Table 3. Band-gap energy of some solids
Material	E_g (eV)
Ti6Sn5	0
LaSn3	0
Cu1.85Zn0.66Cd0.44SnS4.1	1.41
In4SnSe4	1.6
Tl2Sn(AsS3)2	1.68
Tl4Sn5S12	1.51
Li2CdSnSe4	2.2
Ge0.946Sn0.054	0.61
CuGaSnSe4	1.42
Na2SnO3	4.2